Bandgap
- Ag3SbS3: 1.8 eV
- CsCuZrS3: 1.42 eV
- CsBa2SnS4Cl: 2.6 eV
- Cu2S (chalcocite): 1.2 eV
- Cs2HgSn3S8: 2.72 eV
- VS4: 1.0 eV
- Cu2HgSnS4: 0.9 eV
- AgIn5S8: 1.8 eV
- Nd2SO2: 4.28 eV
- HfS2: 1.96 eV